Reported measurements

In the laboratory, AgCrO2 (R-3m) shows a Curie-Weiss temperature of -160 K.
In the laboratory, EuNi2Ge2 (I4/mmm, from the magnetic susceptibility, on a single crystal, for Eu) shows a Curie-Weiss temperature of -9.7 K.
In the laboratory, Sr2YRuO6 (P21/c) shows a Curie-Weiss temperature of -292 K.
In the laboratory, PdCrO2 (R-3m, roughly, fitted from 250 to 350 K, by magnetic susceptibility, on a powder) shows a Curie-Weiss temperature of -500 K.
In the laboratory, Sc2MnS4 (Fd-3m) shows a Curie-Weiss temperature of -23 K.
According to lab measurements, U3Cu3Sn4 (I-43d, from a fit above 30 K, from the magnetic susceptibility, on a single crystal) has a Curie-Weiss temperature of -11 K.
According to lab measurements, NaGdS2 (R-3m, from the magnetic susceptibility, on a powder) has a Curie-Weiss temperature of -1.9 K.
According to lab measurements, CeMg2Cu9 (P63/mmc, along c, from the magnetic susceptibility, on a single crystal) has a Curie-Weiss temperature of -43 K.
In the laboratory, PrAgSb2 (P4/nmm, from the magnetic susceptibility, on a single crystal) shows a Curie-Weiss temperature of -7.2 K.
According to lab measurements, Ag2FeKO8V2 (P-3, roughly, from the magnetic susceptibility, on a powder) has a Curie-Weiss temperature of -20 K.
In the laboratory, Ba2CoO4 (P21/c, roughly, along a, from the magnetic susceptibility, on a single crystal) shows a Curie-Weiss temperature of -109 K.
In the laboratory, EuRhAl4Si2 (P4/mmm, in the basal plane, from the magnetic susceptibility, on a single crystal) shows a Curie-Weiss temperature of 6.9 K.
According to lab measurements, GdPd3 (Pm-3m, give or take 2, from a Curie–Weiss fit, on a polycrystal) has a Curie-Weiss temperature of 6 K.
According to lab measurements, CePd2Ge2 (I4/mmm, along c, from the high-temperature magnetic susceptibility, on a single crystal) has a Curie-Weiss temperature of -5 K.